The accepted value for the energy gap of Cu2SrGeS4 is 2.8 eV. Ag2GeS3 exhibits an energy gap of 1.98 eV. The conduction band of K2Ag2Sn2S6 lies approximately 2.43 eV above its valence band. Take the energy gap of TaCuS3 to be 1.24 eV. For Cu2HgSnS4, the energy gap is 0.9 eV. Thorium monosulphide has no energy gap: it is a metal.